The band gap of Ga0.85In0.15Se (1.89 eV) is narrower than that of silver gallium germanium sulfide (2.8 eV). It takes 1.79 eV to lift an electron across the band gap of In1.2Ga0.8HgSe4. For CuGa3Se5, Eg = 1.82 eV. The accepted value for the band gap of Li0.6Ag0.4GaS2 is around 3.4 eV. Another example is silver gallium selenide, with a band gap of 1.8 eV.